What is the band gap of cerium scandate? It is 2.91 eV.

What is the band gap of CeTi₂O₆? It is about 2.7 eV.

CeRh₂ has a band gap of 0 eV. It is a metal.

K₂Ce(PO₄)₂ has a band gap of 2.46 eV.

The band gap of CeAlPd is 0 eV, as it is metallic.

CeIr₂Si₂ is metallic, so its band gap is 0 eV.